Going from sodium antimony disulfide (NaSbS₂) to NaAl(MoO₄)₂, the energy gap rises from 1.73 eV to 4.5 eV.